Ca3Ir4Sn13 is metallic, so its band gap is 0 eV.

The accepted value for the band gap of La2SnSe5 is approximately 1.65 eV.

Na2ZnSnS4 is known to have a band gap of approximately 3.1 eV.

MgSn(OH)6 possesses a band gap of around 4.09 eV.

It takes around 1.0 eV to lift an electron across the band gap of SnSe2.

Sn3PO5F is a wide-gap material whose band gap is approximately 3.62 eV.

Take the band gap of Nb2Sn2O7 to be 2.3 eV.

Tl2Sn(AsS3)2 possesses a band gap of about 1.68 eV.

The accepted value for the band gap of Rb2Hg3Sn2S8 is around 2.4 eV.

CdSnSCl2 (Eg = 2.87 eV) is a semiconductor.